Ba₃GeS₅
Band gap: 3.0 eV

EuNiGe₃
Band gap: 0 eV

EuIr₄In₂Ge₄
Band gap: 0.26 eV

manganese monogermanide
Band gap: 0 eV

Na₂ZnGe₂Se₆
Band gap: 2.36 eV

Cu0.665Ga0.635Ge0.36S2
Band gap: 2.28 eV